| formula | band gap [eV], experimental |
|---|---|
| Sr2NiMoO6 (I4/m, nanostructure, optical absorption) | 2.1 |
| AgBi(PS3)2 (P-1, powder, diffuse reflectance, 295 K) | 1.7 |
| AgF (Fm-3m, 4.8 K) | 2.8 |
| FeOCl (Pmmn, nanostructure, orthorhombic, UV-vis diffuse reflectance) | 1.7 |
| Ce2TeO2 (I4/mmm, powder, diffuse reflectance) | 2.1 |
| Ga0.832In0.168As0.134Sb0.866 (F-43m, infrared transmission) | 0.6 |
| Bi4Ti3O12 (Aea2, nanostructure, Aurivillius layered perovskite, UV-Vis diffuse reflectance) | 2.9 |
| HfS2 (P-3m1, an indirect gap, at 20 K, by optical transmittance and thermoreflectance, on a single crystal) | 2.1 |
| Mg2Ge (Fm-3m, optical indirect gap) | 0.6 |
| SrSi2 (P4332, polycrystal, electrical transport) | 0.035 |
| Ca2ZnN2 (I4/mmm, powder, crystalline Ca2ZnN2) | 1.6 |
| CdS (P63mc, film, optical band gap) | 2.5 |
| RbYS2 (R-3m, band edge in photoluminescence excitation) | 4.0 |
| GaSe (P-6m2, spectroscopic ellipsometry) | 1.9 |
| BaHgSnS4 (Ama2, powder) | 2.8 |
| Al0.52In0.48P (F-43m, disordered alloy, photocurrent spectroscopy, 300 K) | 2.3 |
| CsPbBr0.75Cl2.25 (Pnma, optical absorption, 295 K) | 2.9 |
| PbS (Fm-3m, nanostructure, 4 nm) | 0.8 |
| CuInSe2 (I-42d, powder, diffuse reflectance) | 0.9 |
| Cd0.5Zn0.5S0.5Se0.5 (P63mc, film, wurtzite, optical transmission, 300 K) | 2.5 |
| Sb2S3 (Pnma, nanostructure, optical absorption) | 1.6 |
| BaSn0.8Zn0.2O3 (Pm-3m, diffuse reflectance) | 3.2 |
| CdS (F-43m) | 2.5 |
| CsSnBr0.99Cl2.01 (Pm-3m, diffuse reflectance) | 2.4 |
| CsIO2F2 (Pca21, powder) | 4.5 |
| P (Cmce, black phosphorus (orthorhombic layered), photoluminescence, 2 K) | 0.3 |
| MgF2 (P42/mnm, reflectance) | 12.4 |
| Bi2O3 (Fm-3m, film, cubic delta) | 1.7 |
| InCuS2 (P63mc, optical absorption) | 1.5 |
| Mg0.2Zn0.8O (P63mc, film, wurtzite, UV-Vis transmittance and reflectance, 300 K) | 3.6 |
| K2Zn3S4 (P2/c, powder, diffuse reflectance) | 3.7 |
| Li2HfTeO6 (R3, powder) | 4.0 |